In2Mo6Te6
Band gap: 0 eV

MgZn3Te4
Band gap: 2.4 eV

TlInTe2
Band gap: 0.86 eV

Ba2ZnTeO6
Band gap: 3.52 eV

SnTe(PbSe)4
Band gap: 0.14 eV

K2TeI6
Band gap: 1.38 eV